The band-gap energy is 3.07 eV for Li₂BaSnS₄, 1.5 eV for NiGa₂S₄, 3.1 eV for ZnS0.7O0.3 and 1.6 eV for LaYbS₃.